$E_g$(NaBiMo1.5W0.5O8) = 3.13 eV. Ga2Mo2C is a metallic conductor, and has no energy gap. The energy gap in Ba2MgMoO6 amounts to around 2.7 eV. The energy gap of molybdenum (Mo) is 0 eV, as it is metallic.